NbF4 (I4/mmm, 293 K) | experimental | unit cell a = 4.088 Å, c = 8.135 Å